CsVO3 has a 3.1 eV bandgap. MoO3 exhibits a bandgap of 3.0 eV. Going from FeNb2O6 to RbPbCO3F, the bandgap rises from 2.08 eV to 4.1 eV. The valence and conduction bands of Ba5Ta4O15 are separated by 3.9 eV. Eg(PrZnAsO) = 1.9 eV.